Measured properties

[experimental] Cu2GeSe3 (Imm2, polycrystal): Approximate solubility limit of Te on the Se sites of orthorhombic Cu2GeSe3, as x in Cu2Ge(Se1-xTex)3: powder X-ray diffraction of samples made in steps of 0.1 shows the lattice expanding as Te is added, with traces of Te and Cu2Te appearing at x = 0.4: value = 0.3 fraction of Se sites (x in Cu2Ge(Se1-xTex)3)